Sr2F2Bi0.667S2 is a semiconductor. Its band gap is 1.85 eV. Ca₄Bi₆O₁₃ is a semiconductor whose band gap is 2.82 eV. For Cs3(Sb0.43Bi0.57)2Br9, the band gap is around 2.11 eV. What is the band gap of Bi₃Te? It has none, as it is a metal.